Consider KCeSe₄, which has a band gap of approximately 1.59 eV. Ba3In2O5Cu2S1.5Se0.5 has a 1.65 eV band gap. CuGa₃Se₅'s band gap is 1.82 eV. For Pb₄SeBr₆, $E_g$ = 1.6 eV. Sb₂Se₃ exhibits a band gap of about 1.2 eV. BaFe1.79Se3 exhibits a band gap of 0.3 eV. Ag₂In₂GeSe₆'s band gap is about 1.55 eV. With a band gap of 1.79 eV, SnS1.62Se0.38 is a semiconductor. What is the band gap of CuGaSe₂? It is 1.68 eV. Cu1.95Zn1.00Ge0.37Si0.64Se4 possesses a band gap of 1.78 eV.